| Material | E_g (eV) |
|---|---|
| PdAuScAl | 0 |
| Al2Ag2Bi2S3Cl8 | 2.2 |
| Ca3Al2Ge3O12 | 6.0 |
| AgAl0.2Ga0.8O2 | 2.31 |
| ThAl3 | 0 |
| ZnAl2S4 | 3.42 |